Table 5. Energy gap of some solids
Material	$E_g$ (eV)
NaInSnS4	2.4
Zn2InGaO5	3.23
InP	1.35
In0.91Ga0.09As	0.47
CsInTe2	2.16
IrI3	1.49